Laboratory data

formula	unit cell (experimental)
Pd0.479Pt0.454Hg0.051S0.012Rh0.004 (Fm-3m)	a = 3.906 Å
GeS2 (P42/nmc, powder)	a = 3.469 Å, c = 10.975 Å
NbCl3O (P-421m)	a = 10.896 Å, c = 3.948 Å, 23.43 Å³ per atom
PuPd3 (Pm-3m, powder)	a = 4.095 Å
C4H2CuN2O2 (C2/c, 293 K)	10.93 Å³ per atom
GaAgTe2 (I-42d)	a = 6.288 Å, c = 11.94 Å, 29.51 Å³ per atom
LaIrSi (P213, powder, cubic LaIrSi type)	a = 6.377 Å
PrMo16O44 (R-3, 293 K)	a = 10.76 Å, c = 27.517 Å, 15.08 Å³ per atom
Ca0.96Fe0.04O (Fm-3m)	a = 4.798 Å
Al6Ru (Cmcm, powder, 295 K)	a = 7.485 Å, b = 6.557 Å, c = 8.971 Å
KLaFeC6N6 (P-31c, 150 K)	a = 7.185 Å, c = 12.238 Å, 18.24 Å³ per atom
MnH7C2PO8 (P21/c, 130 K)	8.90 Å³ per atom
K2ZrB2O6 (R-3m)	a = 5.283 Å, c = 17.518 Å, 12.83 Å³ per atom
MgB1.9C0.1 (P6/mmm)	a = 3.069 Å, c = 3.522 Å
MnSn2 (I4/mcm, 157 K)	a = 6.644 Å, c = 5.421 Å, 19.94 Å³ per atom
TlCo2Se2 (I4/mmm)	c = 13.54 Å